Reported measurements

C2H3O3N3 (P-1, 296 K) by measurement -> unit cell 10.19 Å³ per atom
Cs3Bi7Se12 (Cm, 293 K) by measurement -> unit cell a = 27.733 Å, b = 4.177 Å, c = 13.286 Å